Sr2InO3CuSe
Band gap: 1.88 eV

Sr2WO5
Band gap: 4.0 eV